Reported measurements

compound, source, unit cell
"InMnO3 (P63cm, powder, hexagonal manganite, 300 K)", lab-measured, "a = 5.884 Å, c = 11.483 Å"
LiZnP (F-43m), lab-measured, a = 5.76 Å
TiMn2O4 (Fd-3m), lab-measured, "a = 8.679 Å, 11.67 Å³ per atom"
"C20H10Br2F12P2Pd (P-1, 293 K)", lab-measured, 13.60 Å³ per atom
"Ba5Nb4O15 (P-3m1, powder, 293 K)", lab-measured, "a = 5.795 Å, c = 11.788 Å"
Li6Br3N (Fm-3m), lab-measured, "a = 8.895 Å, 17.59 Å³ per atom"
Fe5P4H6O20 (C2/c), lab-measured, 10.49 Å³ per atom
Ca3Al2Si3O12 (Ia-3d), lab-measured, "a = 11.864 Å, 10.44 Å³ per atom"
Fe0.3Ni0.7 (Fm-3m), lab-measured, a = 3.559 Å
Ba1.6Sr0.4MgSi2O7 (P-421m), lab-measured, "a = 8.165 Å, c = 5.355 Å"
"InP2H9N2O8 (Fdd2, 295 K)", lab-measured, "a = 9.2 Å, b = 17.459 Å, c = 9.72 Å, 8.87 Å³ per atom"
NpGa2 (P6/mmm), lab-measured, "a = 4.259 Å, c = 4.077 Å"
"MnPS3 (C2/m, monoclinic layered)", lab-measured, "a = 6.078 Å, b = 10.533 Å, c = 6.789 Å"
"K0.8Rb1.2PdC2 (P-3m1, 295 K)", lab-measured, "a = 5.264 Å, c = 5.288 Å"
"C6H6O2N2SCl2 (P21/c, 93 K)", lab-measured, 11.87 Å³ per atom
"Cu2MgSiSe4 (Pmn21, 293 K)", lab-measured, "a = 7.953 Å, b = 6.797 Å, c = 6.507 Å"